The energy gap is 0.46 eV for ZrNiSn, 5.3 eV for BaZrO3, 1.88 eV for BaHf0.45Zr0.55S3 and 0 eV for ZrAs.